The band gap of SnS1.76Se0.24 is 1.95 eV.

ErMn₆Sn₆ is a metallic conductor, and has no band gap.

What is the band gap of BaSn(PO₄)₂? It is around 3.65 eV.

The band gap in TlGaSn₂Se₆ amounts to 1.86 eV.

Li₂SrSnS₄ is known to have a band gap of approximately 3.1 eV.

Rh₄Sn₁₃Sr₃ is a metallic conductor, and has no band gap.